Reported measurements

compound	band gap (measured) [eV]
Ga0.52In0.48P (F-43m, photocurrent absorption, 300 K)	1.9
Te2Mo (P63/mmc, room-temperature photoluminescence)	0.94
Cd0.925Ni0.075S (F-43m, nanostructure, diffuse reflectance edge)	2.48
Pb0.93Sn0.07Te (Fm-3m, optical absorption edge, 0 K)	0.16
PbBiO2I (I4/mmm, optical absorption)	2.34
GaN0.999991C0.000009 (F-43m, film, photoluminescence excitation edge, 10 K)	3.32
CsIn0.33W1.67O6 (Fd-3m, diffuse reflectance)	3.5
ZnSnAs2 (I-42d)	0.75
Ga1.966Sn0.034O3 (C2/m, film, transmittance and reflectance)	4.76
BiOCl (P4/nmm, nanostructure, tetragonal, UV-vis diffuse reflectance)	3.31
LaScO3 (Pnma, film, ellipsometry)	5.72
W0.847Nb0.153O3 (P6/mmm, nanostructure, UV-vis diffuse reflectance)	3.18
In0.5Ga0.5N (P63mc, wurtzite, optical absorption, 295 K)	1.75
Sr1.98Ca0.02NiWO6 (I4/m, diffuse reflectance)	3.11
PdSe2 (Pbca, layered pentagonal, photoconductor spectral response, 300 K)	0.49
CdSe0.6Te0.4 (P63mc, film, hexagonal, optical absorption)	1.55